| Compound | $E_g$ (eV) |
|---|---|
| NdCuTeO | 2.26 |
| lead dioxide (PbO2) | 1.7 |
| SrGe2O3S2 | 3.73 |
| zirconium(IV) silicate (ZrSiO4) | 6.5 |
| Na6Si3S8O | 3.57 |
| calcium copper oxychloride | 2.04 |
| sodium manganese phosphate | 5.18 |
| LuFeO3 | 2.06 |
| bismuth cobaltite (BiCoO3) | 1.7 |
| LiMgVO4 | 3.43 |